Cu2ZnSn0.5Si0.5S4 is known to have a band gap of 1.7 eV.

ZnTa₂O₆ is a wide-gap material whose band gap is 4.36 eV.

E_g(KZn₂BO₃Cl₂) = 6.39 eV.

For Cu₂ZnSnSe₄, E_g = 1.0 eV.